Some typical values of the energy gap are 2.71 eV for Na2ZnSn2S6, 3.41 eV for NaLiZnS2, 3.72 eV for Li0.9Zn0.1Ge1.9Ga0.1N3, 2.66 eV for Zn0.97Cd0.03Se, 0.56 eV for ZnSb and 3.32 eV for Cs2ZnGe3S8.